[experimental] LiVCuO4 (Imma, roughly, along a, in the spin-spiral phase, below 2.5 K, by pyrocurrent measurement, on a single crystal): electric polarisation = 0.003 μC/cm²